AuIn5Te8 is a semiconductor whose energy gap is around 0.77 eV.

The energy gap of CuGa0.95In0.05S2 (2.41 eV) is narrower than that of Zn5In2S8 (2.84 eV).

With an energy gap of 4.36 eV, Ga1.8In0.2O3 is a wide-gap material.